Measured properties

Pr3Co29Si4B10 (P4/nmm) was studied experimentally, and its unit cell equals a = 11.246 Å, c = 7.891 Å, 10.85 Å³ per atom. VPO5 (Pnma) was studied experimentally, and its unit cell equals a = 7.77 Å, b = 6.143 Å, c = 6.965 Å, 11.87 Å³ per atom. As measured, DyClO (P4/nmm, powder) is found to have a unit cell of a = 3.905 Å, c = 6.608 Å. As measured, Sr4FeMoO8 (I4/mmm) is found to have a unit cell of a = 3.93 Å, c = 12.671 Å. Cs2PtCl6 (Fm-3m) was studied experimentally, and its unit cell equals a = 10.185 Å, 29.35 Å³ per atom. As measured, K3V3Bi2O12 (C2/c) is found to have a unit cell of 15.81 Å³ per atom. GdCrO3 (Pnma) was studied experimentally, and its unit cell equals a = 5.515 Å, b = 7.6 Å, c = 5.312 Å, 11.13 Å³ per atom. As measured, Sr2DyRuO6 (P21/c, powder, monoclinic B-site ordered double perovskite, P21/n setting, 300 K) is found to have a unit cell of a = 5.777 Å, b = 5.795 Å, c = 8.185 Å. As measured, Fe0.933Si1.930Al0.070 (P4/mmm) is found to have a unit cell of a = 2.704 Å, c = 5.164 Å. K2Te (Fm-3m) was studied experimentally, and its unit cell equals a = 8.233 Å, 46.50 Å³ per atom. As measured, ZnC4N6 (Pnma, 123 K) is found to have a unit cell of a = 7.607 Å, b = 7.583 Å, c = 11.847 Å, 15.53 Å³ per atom. TbRuPO (P4/nmm) was studied experimentally, and its unit cell equals a = 3.971 Å. As measured, Cr2H14C6S2N4O7 (P2/c, 298 K) is found to have a unit cell of 10.53 Å³ per atom. Y4O4Se2.83 (Cmcm, 295 K) was studied experimentally, and its unit cell equals a = 3.815 Å. HfPdGa (P-62c) was studied experimentally, and its unit cell equals c = 6.894 Å. As measured, Nb3Pt0.95Rh0.05 (Pm-3n) is found to have a unit cell of a = 5.16 Å. As measured, TiFe0.9Al0.1 (Pm-3m) is found to have a unit cell of a = 2.989 Å. As measured, Pr (P63/mmc) is found to have a unit cell of a = 3.669 Å, c = 5.92 Å, 34.51 Å³ per atom. As measured, CeTe1.85 (P4/nmm) is found to have a unit cell of a = 4.47 Å. As measured, TiInPd2 (Fm-3m) is found to have a unit cell of a = 6.365 Å. TbCo3B2 (P6/mmm) was studied experimentally, and its unit cell equals a = 5.048 Å, c = 3.01 Å, 11.07 Å³ per atom. Ag0.836Sb0.836Cd0.328S2 (C2/c, 295 K) was studied experimentally, and its unit cell equals b = 4.401 Å. As measured, RbTiAsO5 (Pna21, 10 K) is found to have a unit cell of a = 13.218 Å, b = 6.65 Å, c = 10.761 Å, 14.78 Å³ per atom. Fe2PO5 (I41/amd, 293 K) was studied experimentally, and its unit cell equals a = 5.336 Å, c = 12.457 Å, 11.08 Å³ per atom. As measured, SnPS3 (Pc, powder, 293 K) is found to have a unit cell of b = 7.484 Å. W0.997Ir0.003B2 (P63/mmc) was studied experimentally, and its unit cell equals a = 2.986 Å, c = 13.88 Å. Cs2NaEuCl6 (Fm-3m, powder) was studied experimentally, and its unit cell equals a = 10.809 Å. TiFeSi (Ima2) was studied experimentally, and its unit cell equals a = 6.997 Å, b = 10.83 Å, c = 6.287 Å, 13.23 Å³ per atom. As measured, H4PbC2SO3F (C2/c, 150 K) is found to have a unit cell of 11.09 Å³ per atom. KW3Cl9 (P-31m, 293 K) was studied experimentally, and its unit cell equals a = 9.322 Å, c = 8.453 Å, 24.47 Å³ per atom. Sr0.999La0.001TiO3 (Pm-3m, 297 K) was studied experimentally, and its unit cell equals a = 3.905 Å. As measured, YAgTe2 (P-421m) is found to have a unit cell of c = 4.581 Å.